CuBi(WO₄)₂ is known to have a band gap of 1.8 eV.

RuW has no band gap: it is a metal.

W₅SiB₂ is a metal (E_g = 0 eV).

Another example is Ba₂CoWO₆, with a band gap of 2.46 eV.